Another example is Rb2CuCl2Br2, with a band gap of 1.88 eV. Cs2FeAgCl6 is a semiconductor. Its band gap is 1.55 eV.